The band-gap energy is 1.86 eV for TlGaSn2Se6, 1.8 eV for Tl3VS4, 0.72 eV for AgTlSe2 and 0.19 eV for Tl4PbTe3.